| Compound | Eg (eV) |
|---|---|
| Al1.04In0.96P2 | 2.3 |
| GdAl₃(BO₃)₄ | 7.08 |
| Al₄SiO₈ | 7.7 |
| Gd₃Al₅O₁₂ | 5.87 |
| AlFe | 0 |
| AlPt | 0 |